The band gap of NbAgSe2O7 (3.12 eV) is narrower than that of LiNb0.94Ta0.06O3 (3.87 eV).